Bandgap
- LiNb₃O₈: 3.71 eV
- CuNb₂O₆: 1.9 eV
- SrBi₂Nb₂O₉: 3.43 eV
- Nb₃Te₄: 0 eV